IrNb is metallic, so its bandgap is 0 eV.

Pr3IrO7 ($E_g$ = 0.5 eV) is a semiconductor.

The bandgap of Ir2Th is 0 eV, as it is metallic.

Be5Ir is metallic, so its bandgap is 0 eV.